Ca₂CdAs₂ is characterized by a bandgap of approximately 1.0 eV.

The bandgap in Eu(CdSb)₂ amounts to 0.52 eV.

CdEr₂S₄ (E_g = 1.8 eV) is a semiconductor.

It takes 2.62 eV to lift an electron across the bandgap of Na₆Cd₇S₁₀.